The band gap of NiSi is 0 eV, as it is metallic. LuPd2Si2 is a metal, with no band gap. V5Si3 is metallic, so its band gap is 0 eV. For Ce4Si3S12, E_g = 2.38 eV.